K2Sn2S8 is a semiconductor with a gap of 2.16 eV.

For Rb2Sn4S9, $E_g$ = 2.56 eV.

Sr2SiS4 exhibits a gap of around 4.35 eV.

Pb3Sb8S15 is known to have a gap of 1.6 eV.

$E_g$(Rb2Sn2S8) = 2.16 eV.

Ti5S is a metal, with no gap.